RbTaN2 is a semiconductor whose bandgap is around 2.5 eV. RbIO3 is a wide-gap material. Its bandgap is around 4.0 eV. RbPAuSe3 ($E_g$ = 1.95 eV) is a semiconductor. $E_g$(Rb2PdC2) = 2.77 eV.